Band gap
- Ag2S (monoclinic): 1.0 eV
- Cu0.2Ag0.8InTe2: 0.93 eV
- AgLu: 0 eV
- AgBi3S5: 0.6 eV
- silver bismuth tetraiodide (AgBiI4): 1.72 eV
- K2Ag2SnSe4: 1.8 eV